Laboratory data

composition, source, value [at.% Si]
"Mo (Im-3m, polycrystal, 1573 K): Solubility limit of Si in bcc Mo at 1300 °C, in equilibrium with Mo3Si (Si content of the bcc phase in an alloy of 15 at.% Si overall)", measured, 1.8